| formula | value [K], measured |
|---|---|
| Fe (Im-3m): Ferromagnetic Curie temperature (approximate) of metastable bcc Fe with 10 at.% of the Fe replaced by Ag | 900 |
| GdSb (Fm-3m, film, 4 nm, (001) face): Néel temperature (antiferromagnetic order) of a 4 nm thick, lattice-matched, AlOx-capped GdSb (001) film; it is slightly lower than in a 10 nm film | 24.55 |